Consider AgSbS2, which has an energy gap of around 1.72 eV. Going from MnSb2Se4 to Sn2SbS1.5Se0.5I3, the energy gap rises from 0.31 eV to 1.55 eV. The energy gap of SbO2 is about 3.26 eV. The valence and conduction bands of Ga0.6In0.4Sb are separated by 0.4 eV. In0.14Ga0.86Sb possesses an energy gap of 0.55 eV. EuAuSb is a metal, with no energy gap. Another example is NaSbTe2, with an energy gap of about 0.47 eV. $E_g$(Ce3Sb4Au3) = 0.07 eV. RuSb2 is a narrow-gap material whose energy gap is 0.3 eV.